SnSe (Pnma, along c, 300 K) was studied experimentally, and its thermal conductivity equals 1.7 W/(m K). As measured, CrAgSe2 (R3m, polycrystal, subtracted, 295 K) is found to have a thermal conductivity of 0.6 W/(m K). As measured, KF (Fm-3m, 295 K) is found to have a thermal conductivity of 7.1 W/(m K). CuInSe2 (I-42d, 300 K) was studied experimentally, and its thermal conductivity equals 4.6 W/(m K). SnPS3 (Pc, along b, 300 K) was studied experimentally, and its thermal conductivity equals 0.44 W/(m K). As measured, Cu0.6Ag0.4InTe2 (I-42d, subtracted, 295 K) is found to have a thermal conductivity of 1.9 W/(m K). ZnCu2GeTe4 (I-4, subtracted, 295 K) was studied experimentally, and its thermal conductivity equals 3.8 W/(m K). As measured, Ca2.88Fe0.09Mn0.03Al2Si3O12 (Ia-3d, 295 K) is found to have a thermal conductivity of 7.2 W/(m K). CuCrO2 (R-3m, polycrystal, 300 K) was studied experimentally, and its thermal conductivity equals 5.5 W/(m K). As measured, Y3Fe5O12 (Ia-3d, 298 K) is found to have a thermal conductivity of 6.6 W/(m K). Mg0.7Zn0.3O (Fm-3m, 86% dense, 295 K) was studied experimentally, and its thermal conductivity equals 4.8 W/(m K). As measured, Mg2Sn (Fm-3m, 300 K) is found to have a thermal conductivity of 6.3 W/(m K).